Experimental results

formula	unit cell (experimental)
BaGa2GeS6 (R3, 93 K)	a = 9.602 Å, c = 8.689 Å
H10C5N2O2 (P212121, 100 K)	a = 6.939 Å, b = 8.07 Å, c = 10.423 Å, 7.68 Å³ per atom
KMgF3 (Pm-3m)	a = 3.986 Å, 12.67 Å³ per atom
Nb2SbC (P63/mmc, powder)	a = 3.329 Å, c = 13.21 Å
H6C5SeS3O2 (P21/c)	12.50 Å³ per atom
ReH8C4Cl4O2 (C2/c, 193 K)	13.38 Å³ per atom
LuPdBi (F-43m, powder, half-Heusler (MgAgAs type))	a = 6.566 Å
Na3PS4 (P-421c, powder, tetragonal)	a = 6.956 Å, c = 7.088 Å